LuCoC₂
Bandgap: 0 eV

Lu₂Si₂O₇
Bandgap: 7.15 eV

LuPd₂Si₂
Bandgap: 0 eV

LuMnO₃
Bandgap: 1.1 eV